Some typical values of the bandgap are 1.5 eV for LiIn₂CuSe₄, 0.9 eV for stannous selenide, 3.7 eV for barium monoselenide, 1.35 eV for ytterbium monoselenide, 1.65 eV for CsHgSbSe₃, 2.54 eV for CsHgGdSe₃, 1.92 eV for Ga0.90In0.10Se, 2.08 eV for CsPbPSe₄, 1.27 eV for Ga₂SeTe₂ and 0 eV for YMo₆Se₈.